Au3Cu has no bandgap: it is a metal.

Another example is Rb2Au2I6, with a bandgap of 1.11 eV.

AuGa has a bandgap of 0 eV. It is a metal.

LuAu is a metallic conductor, and has no bandgap.

CeAu2Si2 is a metal, with no bandgap.

AuTh2 is a metallic conductor, and has no bandgap.

AuIn5Te8 is a semiconductor. Its bandgap is about 0.77 eV.

Cs3AuP2Se8 is a semiconductor. Its bandgap is 2.24 eV.

Au2Pb is metallic, so its bandgap is 0 eV.

PdAuScAl has a bandgap of 0 eV. It is a metal.